Band gap
- PuRh2: 0 eV
- RhBe2: 0 eV
- Ca3B6Rh8: 0 eV
- BaRh2: 0 eV
- LiGa2Rh: 0 eV
- Sc3Rh: 0 eV
- RhTh: 0 eV
- RhSn2: 0 eV
- Rh3Th7: 0 eV
- LaRh3B: 0 eV